Table 9. Band gap of some solids
Material	Eg (eV)
Bi₂O₃ (α)	2.85
NiOOH	1.75
Dy₂Mo₂O₇	0.17
BaNbO(IO₃)₅	3.64
BaAl₂O₄	5.8
Ba₃Fe₂O₅Cu₂S₂	1.03